Re2Zr has no band gap: it is a metal.

It takes 3.65 eV to lift an electron across the band gap of zirconium titanate.

Pd2ZrIn has a band gap of 0 eV. It is a metal.

Take the band gap of SnZr0.58Ti0.42Se3 to be 0.78 eV.